Reported measurements

[lab-measured] Mn3O4 (I41/amd, with c a hard axis, at 4.2 K, from static magnetic measurements, on a single crystal): magnetic anisotropy constant = -1.6 MJ/m³